Band gap
- TaSb2: 0 eV
- Rb3Ta2AsS11: 2.21 eV
- LaTaON2: 2.0 eV
- Ta3Be2: 0 eV